BaMg₃SiN₄ has a 4.0 eV bandgap.

The valence and conduction bands of BaPd(IO₃)₄ are separated by around 1.97 eV.